Laboratory data

[measured] AlNi0.8Cu0.2 (Pm-3m): unit cell = a = 2.893 Å
[measured] CeRuSi3 (I4mm, 300 K): unit cell = c = 9.927 Å
[measured] Nd2In0.87Li0.13Ge2 (P4/mbm, Mo2FeB2-type tetragonal, 300 K): unit cell = a = 7.437 Å, c = 4.326 Å
[measured] C17H14N2S (P-1, 293 K): unit cell = 10.89 Å³ per atom
[measured] InFeO3 (P63/mmc, powder, 298 K): unit cell = a = 3.326 Å, c = 12.191 Å
[measured] MnCr2O4 (Fd-3m, powder, 300 K): unit cell = a = 8.439 Å
[measured] LaV2Al20 (Fd-3m, powder, CeCr2Al20-type cubic, 300 K): unit cell = a = 14.622 Å
[measured] YTe (Fm-3m, powder): unit cell = a = 6.103 Å
[measured] TiCdO3 (Pnma): unit cell = a = 5.421 Å, b = 7.618 Å, c = 5.305 Å
[measured] La2Ti2O7 (P21): unit cell = a = 7.81 Å, b = 5.55 Å, c = 13.02 Å
[measured] UMn2 (Fd-3m): unit cell = a = 7.15 Å, 15.23 Å³ per atom
[measured] Er12Fe2.31In2.69 (I4/mmm): unit cell = a = 9.588 Å, c = 9.578 Å